Values from experiment

compound, source, unit cell
Pr2NCl3 (Ibam), experimental, "a = 6.851 Å, b = 13.531 Å"
CrCdO4 (C2/m), experimental, 14.51 Å³ per atom